Laboratory data

MnF2 (P42/mnm, fitted from 200 to 300 K, from the magnetic susceptibility) by measurement -> Curie-Weiss temperature -97 K